| Material | Band-gap energy (eV) |
|---|---|
| Ga2Te3 | 1.1 |
| TeY | 0 |
| IrTe2 | 0 |
| MoH2Te2O8 | 3.39 |
| GeTe | 0.7 |
| Rh3Te4 | 0 |
| Ge(BiTe2)2 | 0.2 |
| Tl4PbTe3 | 0.19 |
| EuTe | 2.0 |
| Te | 0.33 |